The energy gap in CsGaSe3 amounts to about 2.17 eV. LiCu3TiSe4 is a semiconductor. Its energy gap is 1.86 eV.